Band gap
- CsIO3: 4.2 eV
- Sr3GeOSe4: 3.52 eV